Zn0.4Mg0.6WO4
Band gap: 4.76 eV

MgSrSnSe4
Band gap: 1.8 eV

MgF2
Band gap: 12.2 eV

Cs2MgGe3Se8
Band gap: 2.04 eV

MgSn(OH)6
Band gap: 4.09 eV

SrMg3SiN4
Band gap: 3.9 eV